Zn3Pb3TeP2O14 has a band gap of 4.9 eV.

$E_g$(ZnGa2GeN4) = 3.02 eV.

ZnIn2S4 (hexagonal) ($E_g$ = 2.29 eV) is a semiconductor.

The valence and conduction bands of Zn0.88Mn0.12Te are separated by 2.32 eV.

$E_g$(Cd0.9482Zn0.0518Te) = 1.54 eV.

Cd0.9432Zn0.0568Te's band gap is 1.55 eV.

The conduction band of MgZn3Te4 lies about 2.4 eV above its valence band.

BaZn(SeO3)2 has a 3.8 eV band gap.

The band gap of ZnHg3S2Cl4 is about 2.65 eV.

For Zn0.95Mg0.05O, the band gap is 3.26 eV.